Q: What unit cell has been measured for Ag3CN3SO6 (P-1, 293 K)?
A: 14.09 Å³ per atom.

Q: What unit cell has been measured for TiO2 (I41/amd, powder, anatase)?
A: a = 3.779 Å, c = 9.498 Å.

Q: What unit cell has been measured for Na0.9624CoO2 (R-3m)?
A: a = 2.89 Å, c = 15.61 Å.

Q: What unit cell has been measured for Ni5Te4Cl2O12 (C2/c)?
A: 14.85 Å³ per atom.

Q: What unit cell has been measured for La6Ge3I5 (C2/m)?
A: 35.78 Å³ per atom.

Q: What unit cell has been measured for YTl3 (Pm-3m)?
A: a = 4.678 Å.

Q: What unit cell has been measured for AgAs0.3Sb0.7S2 (Fm-3m)?
A: a = 5.615 Å.

Task: give the experimental result for CePt5 (P6/mmm, hexagonal CaCu5 type).
Answer: unit cell a = 5.37 Å

Task: give the experimental result for LiCdFeF6 (P-31c, powder).
Answer: unit cell a = 5.11 Å, c = 9.534 Å

Task: give the experimental result for Rb2MnCl2I2 (I4/mmm, powder).
Answer: unit cell a = 5.162 Å, c = 17.84 Å

Task: give the experimental result for C4H11O4N (P21, 103 K).
Answer: unit cell 7.71 Å³ per atom

Q: What unit cell has been measured for OsB2 (Pmmn, powder)?
A: a = 2.873 Å.

Task: give the experimental result for NdCo2Si2 (I4/mmm).
Answer: unit cell a = 3.96 Å, c = 9.91 Å, 15.54 Å³ per atom

Task: give the experimental result for KCrH4C4O10 (C2/m, 298 K).
Answer: unit cell 11.79 Å³ per atom

Q: What unit cell has been measured for HfVGe (I4/mmm)?
A: a = 3.72 Å.

Task: give the experimental result for C6H3N2 (P-1, 150 K).
Answer: unit cell 10.86 Å³ per atom

Q: What unit cell has been measured for Ta4.025Nb0.975Si3 (I4/mcm)?
A: a = 6.526 Å, c = 11.866 Å.

Q: What unit cell has been measured for SbPdSe (P213)?
A: a = 6.324 Å, 21.08 Å³ per atom.

Q: What unit cell has been measured for V2GaC (P63/mmc, powder, 295 K)?
A: a = 2.937 Å, c = 12.875 Å.

Task: give the experimental result for V8O15 (P-1).
Answer: unit cell a = 5.431 Å, b = 7.015 Å, c = 13.147 Å

Task: give the experimental result for LaTiNO2 (Imma).
Answer: unit cell a = 5.571 Å, b = 7.879 Å, c = 5.603 Å

Task: give the experimental result for CuAu0.92Ag0.08 (P4/mmm).
Answer: unit cell a = 2.791 Å, c = 3.687 Å

Task: give the experimental result for Au0.79Co0.21 (Fm-3m, nanostructure).
Answer: unit cell a = 4.004 Å

Task: give the experimental result for C38H52N2S2 (P-1, 100 K).
Answer: unit cell c = 12.264 Å

Task: give the experimental result for TaBO4 (I41/amd).
Answer: unit cell a = 6.213 Å, c = 5.486 Å, 8.82 Å³ per atom

Q: What unit cell has been measured for Ag3IN2O6 (P212121)?
A: a = 7.53 Å, b = 7.86 Å, c = 12.47 Å, 15.38 Å³ per atom.

Q: What unit cell has been measured for CsLi2H6N3 (Cmcm)?
A: a = 8.726 Å, b = 11.151 Å, c = 5.445 Å, 11.04 Å³ per atom.

Task: give the experimental result for Zn12Pt7 (Pbam).
Answer: unit cell a = 6.94 Å, b = 28.79 Å, c = 2.76 Å, 14.51 Å³ per atom

Task: give the experimental result for K2PuCl5 (Pnma).
Answer: unit cell a = 12.674 Å, b = 8.727 Å, c = 7.969 Å, 27.54 Å³ per atom

Q: What unit cell has been measured for Y0.65Sc0.3Ni2 (F-43m, C15 superstructure (cubic Laves))?
A: a = 14.15 Å.

Task: give the experimental result for Be3As2H4O10 (C2/c, 120 K).
Answer: unit cell 9.80 Å³ per atom

Q: What unit cell has been measured for YbGa7Au3 (R-3c)?
A: a = 8.109 Å, c = 21.055 Å, 18.17 Å³ per atom.